{"formula": "ErNi2B2C (I4/mmm, of the Er moments, by neutron diffraction, for Er)", "source": "measured", "Néel temperature [K]": 6}
{"formula": "Mn3GaN (Pm-3m, roughly, on a polycrystal)", "source": "measured", "Néel temperature [K]": 290}
{"formula": "TbCuAs2 (P4/nmm, of the Tb moments, by neutron diffraction, on a polycrystal, for Tb)", "source": "measured", "Néel temperature [K]": 9.44}
{"formula": "Sr3Fe2O5Cl2 (I4/mmm, by neutron diffraction, on a powder)", "source": "measured", "Néel temperature [K]": 590}
{"formula": "CeCoGe3 (I4mm, of the Ce moments, from the heat capacity, for Ce)", "source": "measured", "Néel temperature [K]": 21}
{"formula": "RuSr2GdCu2O8 (P4/mbm, of the Ru moments, by magnetisation, on a polycrystal, for Ru)", "source": "measured", "Néel temperature [K]": 133}
{"formula": "YbPd2Sn (Fm-3m, by neutron diffraction, on a polycrystal)", "source": "measured", "Néel temperature [K]": 0.28}
{"formula": "Cu2FeSnS4 (I-42m, of the Fe moments, by static and dynamic magnetisation, for Fe)", "source": "measured", "Néel temperature [K]": 6.1}
{"formula": "Gd2O3 (C2/m)", "source": "measured", "Néel temperature [K]": 3.8}
{"formula": "CsNiCl3 (P63/mmc)", "source": "measured", "Néel temperature [K]": 4.84}
{"formula": "Ti2FeO5 (Cmcm, with Fe and Ti partly mixed on their sites, by muon-spin rotation, on single crystals)", "source": "measured", "Néel temperature [K]": 41.8}
{"formula": "TlCr5Se8 (C2/m, roughly, by magnetic measurements)", "source": "measured", "Néel temperature [K]": 55}
{"formula": "Co3V2O8 (Cmce, with a further, ferromagnetic transition at about 6 K, by heat capacity, on a polycrystal)", "source": "measured", "Néel temperature [K]": 11}
{"formula": "UCu5 (F-43m, by magnetic susceptibility, on a polycrystal)", "source": "measured", "Néel temperature [K]": 15.5}
{"formula": "FeBr3 (R-3, by neutron diffraction, on a single crystal)", "source": "measured", "Néel temperature [K]": 14}
{"formula": "U3Cu3Sn4 (I-43d, give or take 1, by magnetic susceptibility, on a single crystal)", "source": "measured", "Néel temperature [K]": 12}